InRh2U2 is a metal ($E_g$ = 0 eV). Tl0.9In0.9Sn0.1Se2 ($E_g$ = 1.66 eV) is a semiconductor. Another example is InAs0.81P0.19, with a bandgap of 0.56 eV. What is the bandgap of YbIn5Co? It has none, as it is a metal.